PbBiO₂Cl
Band gap: 2.55 eV

BiB₂O₄(OH)
Band gap: 4.28 eV